- GaNb4Se8 (F-43m, cubic lacunar spinel (high-temperature phase), four-probe dc resistivity): band gap (measured) 0.12 eV
- CdI2 (P-3m1, 4-layer polytype, film, 150 nm, optical absorption, 295 K): band gap (measured) 3.1 eV
- BaPd(IO3)4 (P1, UV-vis diffuse reflectance): band gap (measured) 1.97 eV
- Zn0.9Co0.1O (P63mc, doped, wurtzite, UV-vis diffuse reflectance): band gap (measured) 2.96 eV
- Al3GaO6 (R-3c, XPS energy-loss onset): band gap (measured) 7.88 eV
- CuInSe2 (I-42d, film, optical transmission, 295 K): band gap (measured) 0.93 eV
- GaAs0.68P0.32 (F-43m, spectroscopic ellipsometry, 300 K): band gap (measured) 1.78 eV
- In0.16Ga0.84As (F-43m, photoreflectance, 0 K): band gap (measured) 1.29 eV
- Zn0.93Y0.07O (P63mc, film, optical absorption edge): band gap (measured) 3.15 eV
- HoNi0.92Sb (F-43m, 85% dense, thermal gap from a two-channel fit of resistivity): band gap (measured) 0.15 eV
- V2O3 (C2/c, monoclinic, antiferromagnetic insulator, optical conductivity): band gap (measured) 0.75 eV
- TiO2 (P42/mnm, powder, rutile, UV-vis diffuse reflectance): band gap (measured) 3.0 eV
- EuO (Fm-3m): band gap (measured) 1.12 eV
- CuGaS2 (I-42d, chalcopyrite): band gap (measured) 2.43 eV
- MgSn(OH)6 (Pn-3, powder, cubic perovskite-type hydroxide, UV-Vis diffuse reflectance, 300 K): band gap (measured) 4.09 eV
- LaBS3 (Pna21): band gap (measured) 3.18 eV
- InSb0.209P0.791 (F-43m, optical absorption (Reihlen 1990 data, 10 K): band gap (measured) 0.89 eV
- Lu0.95Pr0.05PO4 (I41/amd, onset of the slow component in time-resolved VUV luminescence excitation): band gap (measured) 8.8 eV
- ZnSiP2 (I-42d, chalcopyrite, earlier experiments on single crystals): band gap (measured) 2.1 eV
- NaYbSe2 (R-3m, optical absorption): band gap (measured) 1.9 eV
- UO3 (Pm-3m, experimental value quoted from Idriss (2010)): band gap (measured) 2.17 eV
- CaAl2S4 (Fddd, optical absorption, 13 K): band gap (measured) 4.83 eV
- SnS2 (P-3m1, XPS and inverse photoemission): band gap (measured) 2.28 eV
- Sr0.93La0.07TiO3 (Pm-3m, diffuse reflectance): band gap (measured) 3.15 eV